The conduction band of Al0.2Ga1.8O3 lies around 4.79 eV above its valence band.

The bandgap of Ti3AlC2 is 0 eV, as it is metallic.

For NaAl11O17, Eg = 6.0 eV.

The bandgap of YbAl3 is 0 eV, as it is metallic.

For AgAl0.2Ga0.8O2, the bandgap is approximately 2.31 eV.

PrTi2Al20 has no bandgap: it is a metal.

Consider AgAlGeSe4, which has a bandgap of about 2.02 eV.

Al has no bandgap: it is a metal.

Fe3Al is a metal (Eg = 0 eV).

Au2Al is a metal (Eg = 0 eV).